Bandgap
- Nb3O7F: 3.39 eV
- Swarts reagent (SbF3): 4.3 eV
- Sn3PO5F: 3.62 eV
- C16H22Br6F2N2Sn: 2.58 eV
- caesium fluoride (CsF): 9.9 eV
- Sr2TiO3F2: 3.36 eV
- argentic fluoride (AgF2): 2.2 eV
- aluminium fluoride (AlF3): 11.0 eV
- TaFe2: 0 eV
- Fe2SiSe4: 0.66 eV